Ga0.995B0.005Se is a semiconductor. Its band gap is around 1.96 eV. Holmium dodecaboride (HoB₁₂) is a metallic conductor, and has no band gap.